compound & method & value [meV/%] \\
\hline
WS2 (P-6m2, film, 1 layer, 297 K): Redshift of the direct (K-K) A exciton of monolayer WS2 per 1% of the SUM of the two in-plane tensile strains (1% equibiaxial strain counts as 2%); positive means the energy falls under tension & experiment & 45 \\